Laboratory data

compound & method & unit cell \\
\hline
Al2O3 (C2/m, powder) & experiment & a = 11.854 Å, b = 2.904 Å, c = 5.622 Å \\